For La3TaO7, Eg = 4.6 eV. The band gap in LaTmS3 amounts to around 1.6 eV. Another example is LaFS0.11Se0.89, with a band gap of about 2.23 eV. Lanthanum (La) is a metallic conductor, and has no band gap. Another example is BaLa2Ti3O10, with a band gap of 3.33 eV. Krypton (Kr) (Eg = 11.61 eV) is an insulator. K3Rb3Zn4Sn3Se13's band gap is 2.6 eV. KC3 has no band gap: it is a metal. The band gap of KLaGeS4 is 3.4 eV. Another example is potassium fluoride, with a band gap of around 10.8 eV.